The gap of Li2GeO3 is approximately 6.0 eV. Ge3Bi2Te6 ($E_g$ = 0.24 eV) is a narrow-gap material. The valence and conduction bands of GeS0.63Se0.37 are separated by about 1.42 eV. It takes around 2.15 eV to lift an electron across the gap of Na8Eu2(Ge2S6)2.